The valence and conduction bands of Zn0.59Be0.41Se are separated by approximately 3.64 eV.

Ba3GeO is characterized by a band gap of around 0.58 eV.